{"formula": "Sr2FeO4 (I4/mmm, powder, 1.8 K): Component τ of the propagation vector k = (τ, τ, 0) of the ground-state cycloidal spin spiral at 1.8 K in zero field; spins are parallel within each (110) Fe plane and the spiral's phase advances about 49° from one plane to the next (τ = 0 would be ferromagnetic, τ = 0.25 a 90° spiral)", "source": "measured", "value [reciprocal lattice units]": 0.1366}